For magnesium difluoride (MgF2), E_g = 12.2 eV. Consider SmSF, which has an energy gap of approximately 2.53 eV. The valence and conduction bands of KBe2BO3F2 are separated by approximately 8.43 eV. It takes 2.2 eV to lift an electron across the energy gap of Cs2AgF4.